For IrSi₃As₃, Eg = 1.2 eV.

Li₂In₂SiSe₆ is a semiconductor whose band gap is 2.54 eV.

What is the band gap of triuranium silicide (U₃Si)? It has none, as it is a metal.

For trinickel silicide (Ni₃Si), the band gap is zero.

Al₂SiO₅ is characterized by a band gap of 9.4 eV.

LiSi₂N₃ is characterized by a band gap of approximately 6.4 eV.

What is the band gap of SmPt₃Si? It has none, as it is a metal.

CeNi₉Si₄ is metallic, so its band gap is 0 eV.

CaAl₂Si₂ has a band gap of 0 eV. It is a metal.

Take the band gap of BaSi₂O₂N₂ to be 6.6 eV.